The conduction band of NaIn5S8 lies around 2.4 eV above its valence band. The band gap of InAs0.81P0.19 (0.56 eV) is narrower than that of zinc indium selenide (ZnIn2Se4) (1.82 eV). $E_g$(Eu3In2P4) = 0.5 eV. AuIn is a metal ($E_g$ = 0 eV). Ba3ScInO5Cu2S2 has a 2.41 eV band gap.